Table 8. Band gap of some solids
Material	Eg (eV)
In₄Te₃	0.48
Sr₂ZnTeO₆	4.14
K₂TeBr₆	2.17
Cd0.9432Zn0.0568Te	1.55
CsBi₄Te₆	0.1
Ga₂Te₃	1.1